What is the bandgap of CuIn2Se3.5? It is about 1.22 eV. How wide is the bandgap in CuGa0.95In0.05S2? It's around 2.41 eV. Consider Ba3ScInO5Cu2S2, which has a bandgap of 2.41 eV. The bandgap is 3.6 eV in strontium indate, against 2.8 eV in indium(III) oxide. Consider CdAlInS4, which has a bandgap of 3.2 eV.